Reported measurements

In the laboratory, HfCoSb (F-43m) shows a Young's modulus of 192 GPa.

In the laboratory, TiB2 (P6/mmm, 300 K) shows a Young's modulus of 583.5 GPa.

According to lab measurements, Ti0.44Ta0.48V0.08C (Fm-3m) has a Young's modulus of 514 GPa.

In the laboratory, MgAgSb (I-4c2, polycrystal) shows a Young's modulus of 55 GPa.

According to lab measurements, Tb (P63/mmc) has a Young's modulus of 56.3 GPa.

In the laboratory, Ti2CN (Fm-3m) shows a Young's modulus of 430 GPa.

In the laboratory, Cu2CoSnS4 (I-42m, polycrystal, 97% dense) shows a Young's modulus of 58.9 GPa.

In the laboratory, Ti0.34W0.66C (Fm-3m) shows a Young's modulus of 516 GPa.